It takes approximately 0.62 eV to lift an electron across the bandgap of V3O5.

The accepted value for the bandgap of Cu6Si6O24H12 is approximately 3.8 eV.

SnWO4 (α) is characterized by a bandgap of around 1.7 eV.

CuCrO2 is a wide-gap material with a bandgap of about 3.2 eV.

The valence and conduction bands of MgCu2O3 are separated by approximately 1.0 eV.

La2Mo3O12 is known to have a bandgap of around 3.6 eV.

Sr2ZnCu2(SeO)2 exhibits a bandgap of 2.16 eV.

Sb4Br2O5 is a wide-gap material. Its bandgap is 3.4 eV.

Ca2V2O7 is a semiconductor. Its bandgap is around 2.67 eV.

For BiMn2O5, the bandgap is 1.2 eV.